barium metaniobate
Band gap: 3.77 eV

iron orthoniobate (FeNbO4)
Band gap: 2.05 eV

CuNb3O8
Band gap: 1.3 eV

Nb2Ru3
Band gap: 0 eV